| Compound | Band gap (eV) |
|---|---|
| Ag₂SnTe₃ | 0.08 |
| Bi₂TeSe₂ | 0.25 |
| cadmium telluromolybdate | 3.59 |
| bismuth(III) telluride | 0.15 |